$E_g$(Bi3TiNbO9) = 3.1 eV.

Going from Bi2O3 (α) to CsCa2Nb3O10, the band gap rises from 2.85 eV to 3.65 eV.

AgAl0.2Ga0.8O2 is a semiconductor with a band gap of about 2.31 eV.